| Material | E_g (eV) |
|---|---|
| RhP | 0 |
| LiMgP | 2.43 |
| Ag6PS5Br | 1.95 |
| As0.7P0.3 | 0.28 |